Table 6. Band gap of some solids
Material	Eg (eV)
TlMo₆Se₈	0
Fe0.17ZrSe2	0.43